Er(FeGe)2 is a metal (Eg = 0 eV).

The energy gap of ferrous orthotitanate (2.12 eV) is narrower than that of Gd2FeSbO7 (2.15 eV).

The accepted value for the energy gap of copper iron disulfide is about 0.53 eV.

SmFe4P12 is a metal, with no energy gap.

Iron diarsenide is a narrow-gap material whose energy gap is approximately 0.2 eV.

YbFO (YbFeO3) is known to have an energy gap of about 2.1 eV.

Ferrous sulfide and lanthanum fluoride (LaF3) have energy gaps of 0.1 and 9.7 eV, respectively.

What is the energy gap of NH4Be2BO3F2? It is 8.12 eV.